For Ga0.8In1.2Se3, E_g = 2.19 eV.

BaGa₂SiSe₆ and GaInO₃ have band gaps of 2.88 and 3.3 eV, respectively.

Cs₂Ga₂S₅'s band gap is about 2.91 eV.

Another example is FeGa2.466Al0.534, with a band gap of about 0.35 eV.

In0.99Ga0.01As is a narrow-gap material. Its band gap is about 0.41 eV.